Experimental results

## Fe(SbS2)2 (Pnma): Unit-cell volume (four FeSb2S4 formula units) at 8.046 GPa hydrostatic pressure and room temperature, down from 608.79 A^3 at ambient pressure
Experimental results
value: 531.58 A^3

## WO3 (Pm-3m, powder): Unit-cell volume per W atom of cubic WO2.40F0.60 (one O in five replaced by F); it grows with F content, from 55.48 A^3 in cubic WO2.58F0.42
Experimental results
value: 55.85 A^3

## CN (Pnnm): Unit-cell volume (4 CN, absolute value) of Pnnm CN compressed to 72 GPa, down from 49.30 Å3 at 1 bar
Experimental results
value: 42.36 A^3

## SrHfO3 (Pm-3m, powder, 295 K): Volume of the (Sr,Ba)O12 polyhedron (five sixths of the cubic cell) at room temperature in cubic Sr0.2Ba0.8HfO3, i.e. with 80% of the Sr of SrHfO3 replaced by Ba; an absolute volume, which rises with Ba content
Experimental results
value: 59.795 A^3

## MnSbSe2I (C2/m, 293 K): Volume of the conventional C2/m cell (Z = 4) at 293 K with all Sb replaced by Bi (x = 1, MnBiSe2I). This is the volume itself, not a change; it is larger than the 543 A^3 quoted for MnSbSe2I, which was measured at 153 K, so part of the difference is thermal expansion
Experimental results
value: 559 A^3

## LaGaO3 (R-3c): Volume of one GaO6 octahedron in R-3c LaGaO3 at a hydrostatic pressure of 2.356 GPa; absolute value, just above the transition from Pbnm
Experimental results
value: 10.066 A^3

## C22H14 (P-1, powder): Unit-cell volume (two molecules) of pentacene at 4.96 GPa hydrostatic pressure, down from 690.13 A^3 at ambient pressure
Experimental results
value: 554.32 A^3

## TiZnO3 (R-3, powder): Unit-cell volume (hexagonal cell, 6 formula units) of ZnTiO3 in the LiNbO3-type R3c phase recovered from high pressure; smaller than the 311.1319 A^3 measured for the ilmenite R-3 phase
Experimental results
value: 308.33 A^3